| Material | Band-gap energy (eV) |
|---|---|
| thallium tetrathiophosphate | 2.2 |
| Ba₂AlSbS₅ | 2.57 |
| Ba₂SnS₅ | 2.38 |
| RbEuAsS₃ | 2.0 |
| Cd₂Hg₂Br₂S₂ | 2.41 |
| ruthenium disulphide | 1.3 |
| plutonium monosulphide (PuS) | 0.24 |
| thallium vanadium sulfide | 1.8 |
| Ag₂ZnGeS₄ | 2.5 |
| K₁₀Zn₄Ge₄S₁₇ | 3.34 |